Experiments find that Zn4B6O13 (I-43m, powder, absorption spectroscopy) has a band gap of 5.82 eV.

Experiment gives AgO (P21/c, upper end of a quoted experimental range) a band gap of 1.1 eV.

Experiment gives Nd2SO2 (P-3m1, optical band gap) a band gap of 4.28 eV.

Experiments find that ZnO (P63mc, nanostructure, wurtzite, UV-Vis diffuse reflectance, 300 K) has a band gap of 3.44 eV.